ErPdSb possesses a bandgap of around 0.28 eV.

Take the bandgap of BaGa₂Sb₂ to be 0.35 eV.